Table 5. Band gap of some solids
Material	Eg (eV)
Tl4SnSe4	1.5
Tl2SiSe3	2.1
TlBiP2Se6	1.23
Tl4PbSe3	0.34
Tl4GeSe4	1.6
Tl7Sb2	0
TlPb2Br0.5I4.5	2.39
Cs2AgTlBr6	0.95
TlNi2S2	0
Tl2In2SeS3	2.19